Experimental results

composition & method & value [m_e] \\
\hline
NbAs (I41md): Cyclotron mass of the hole-like beta Fermi pocket of semimetallic NbAs under 2.31 GPa of hydrostatic pressure, down from 0.029(1) free-electron masses at ambient pressure & experiment & 0.026 \\